Ge₁₀Rh₄Y₅ is a metal, with no band gap.

Ge₃Rh₅ is a metallic conductor, and has no band gap.

RuGe has a band gap of about 0.15 eV.

V₃Ge is a metal, with no band gap.

What is the band gap of GeFe₂O₄? It is around 2.3 eV.

Consider Cu2.07Zn1.06Ge0.86Si0.10Se4, which has a band gap of about 1.36 eV.